Experimental results

composition	value (lab-measured) [wt% Cr2O3]
Mg2SiO4 (Imma): Greatest solubility of chromium in Mg2SiO4 wadsleyite, as total Cr2O3 content by weight over all cation sites (not the Si site alone), in high-pressure phase-equilibrium runs on the Mg2SiO4-MgCr2O4 join at 1600 °C; the solubility depends on pressure	7.4